{"formula": "Cu3Au (Pm-3m): Temperature at which the change from L12 (Pm-3m) Cu3Au I to the long-period antiphase superlattice Cu3Au II (period 18 cells) is complete on heating, in a gold-rich alloy with 31.6 at.% Au; Cu3Au II alone is stable from here to about 345 degC", "source": "experimental", "value [degC]": 335}